Table 8. Forbidden gap of some solids
Material	$E_g$ (eV)
BiGaTeO6	3.49
PbTe0.6Se0.35S0.05	0.31
ruthenium ditelluride	0.25
CoTeO4	2.42